Niobium disulfide (NbS2) has no band gap: it is a metal.

Co2Nb is a metal, with no band gap.

CsLa2Ti2NbO10 exhibits a band gap of 3.85 eV.

Tl3NbS4 is characterized by a band gap of 2.58 eV.

The band gap of barium metaniobate is 3.77 eV.

The band gap of NbC0.5 is 0 eV, as it is metallic.

Another example is strontium metaniobate, with a band gap of 4.18 eV.

With a band gap of about 3.0 eV, LiBi4Nb3O14 is a semiconductor.

Niobium mononitride is a metallic conductor, and has no band gap.

The accepted value for the band gap of Nb3Se12I is approximately 0.2 eV.